lithium indium oxide (LiInO2)
Gap: 4.0 eV

lithium nitride (Li3N)
Gap: 2.2 eV